C₁₄H₈S₂ has a 3.25 eV energy gap. CH₄N₂O possesses an energy gap of 6.18 eV. The conduction band of Al₅C₃N lies about 2.2 eV above its valence band. Chromium aluminium carbide is a metal (Eg = 0 eV). The energy gap of ThPd₂B₂C is 0 eV, as it is metallic. K₂HC₃N₃O₃ is known to have an energy gap of about 4.94 eV.